For InBr, the bandgap is about 2.13 eV. Consider CuInS0.8Se1.2, which has a bandgap of approximately 1.09 eV.